Some typical values of the forbidden gap are 0 eV for copper manganese antimonide and 5.0 eV for NaSb₃F₁₀.